Table 1. Bandgap of some solids
Material	E_g (eV)
LaZn	0
LaOMnAs	1.07
LaCuGa₃	0
lanthanum scandate	6.0
La₂Au₃Sn₆	0
lanthana (La₂O₃)	6.0
La₃Ge₂S₈I	3.1
LaRh₃Si₂	0
LaPt	0
LaORuP	0